Reported measurements

NiSe2 (Pa-3): Lowest Se content x in NiS2-xSex at which the resistivity is still metallic (no gap) at all temperatures below 300 K; NiSe2 is x = 2, so this is about 65% of the Se replaced by S, and crystals with more S turn semiconducting | lab-measured | value 0.69 x in NiS2-xSex